Cu1.93Zn0.98Si1.03Se4
Bandgap: 2.22 eV

UCu2Sn
Bandgap: 0 eV